- Ba4NaB10BrO18F2 (P21/c, 296 K): unit cell (lab-measured) 12.35 Å³ per atom
- H12PbC3Br4N2 (P212121, 100 K): unit cell (lab-measured) a = 6.076 Å, b = 8.393 Å, c = 23.743 Å, 13.76 Å³ per atom
- KMnCuSe2 (I4/mmm): unit cell (lab-measured) c = 13.893 Å
- SrNbO3 (Pnma, powder, orthorhombic perovskite, b, setting): unit cell (lab-measured) b = 5.694 Å
- Ag2CaV4O12 (P4/nbm, powder): unit cell (lab-measured) a = 10.445 Å, c = 4.968 Å
- Zr0.981Hf0.019S0.97Se1.03 (P-3m1): unit cell (lab-measured) a = 3.715 Å
- CaPtO3 (Cmcm): unit cell (lab-measured) a = 3.126 Å, b = 9.92 Å, c = 7.351 Å
- PrMnPO (P4/nmm): unit cell (lab-measured) a = 4.006 Å, c = 8.707 Å
- La4Mn3FeO12 (R-3c): unit cell (lab-measured) a = 5.524 Å, c = 13.387 Å
- PrMnSbO (P4/nmm, powder, 293 K): unit cell (lab-measured) a = 4.188 Å
- MnSiO3 (P-1): unit cell (lab-measured) 11.50 Å³ per atom
- Ca7GeN6 (Pbcn, 200 K): unit cell (lab-measured) a = 10.826 Å, b = 6.194 Å, c = 13.121 Å, 15.71 Å³ per atom
- ZnS0.6Se0.4 (F-43m): unit cell (lab-measured) a = 5.529 Å
- Nb7B4C4 (Immm): unit cell (lab-measured) a = 3.154 Å, b = 3.217 Å, c = 32.261 Å, 10.91 Å³ per atom
- K3ScV2O8 (P-3m1, 293 K): unit cell (lab-measured) a = 5.764 Å, c = 7.475 Å
- PbCrBO4 (Pnma, powder): unit cell (lab-measured) a = 6.986 Å, b = 5.94 Å, c = 8.115 Å
- Tl (P63/mmc): unit cell (lab-measured) a = 3.45 Å, c = 5.514 Å, 28.41 Å³ per atom
- FeBiO3 (R3c, powder, 295 K): unit cell (lab-measured) a = 5.572 Å, c = 13.853 Å
- LaCoSi (P4/nmm, polycrystal): unit cell (lab-measured) a = 4.064 Å, c = 7.169 Å
- Mg3B2P2H18O20 (P-1): unit cell (lab-measured) 8.28 Å³ per atom
- Ba3Cr2WO9 (P-62c, 6-layer polytype): unit cell (lab-measured) a = 5.691 Å, c = 13.957 Å
- Ba2CuIO2 (P21/m): unit cell (lab-measured) 28.10 Å³ per atom
- Zr4Ni2H9 (P-1, 298 K): unit cell (lab-measured) 8.79 Å³ per atom
- Ho5(SiSb)2 (Cmce): unit cell (lab-measured) a = 14.859 Å, b = 7.761 Å, c = 7.877 Å